Band gap
- ruthenium diarsenide: 0.8 eV
- boron monoarsenide: 1.82 eV
- AsSBr: 2.5 eV
- In0.821Ga0.179As: 0.54 eV